Table 5. Forbidden gap of some solids
Material	E_g (eV)
BGGSe (BaGa₂GeSe₆)	2.22
Al0.08In1.92Se3	1.8
Hg0.85Mn0.15Se	0.41
Rb₄GeP₄Se₁₂	2.0
Ga₄SnSe₇	2.55
Dy₄O₄Se₃	1.32